Na0.5Bi2.5Nb2O9
Energy gap: 3.46 eV

gadolinium stannate (Gd2Sn2O7)
Energy gap: 4.9 eV

cobalt(II) tantalate (CoTa2O6)
Energy gap: 3.22 eV

K2SrTa2O7
Energy gap: 3.8 eV

GeO2 (rutile)
Energy gap: 4.68 eV

Y2InSbO7
Energy gap: 2.62 eV

tantala (Ta2O5)
Energy gap: 4.0 eV

yttrium iron garnet (Y3Fe5O12)
Energy gap: 2.8 eV

Cu6Ge6O18
Energy gap: 3.47 eV

lead hafnium oxide
Energy gap: 3.4 eV